Cs₂KBiCl₆
Gap: 3.35 eV

Gd₂Cl₃
Gap: 0.85 eV